Some typical values of the band-gap energy are 3.37 eV for SnC2(SN)2 and 2.5 eV for KTaN2.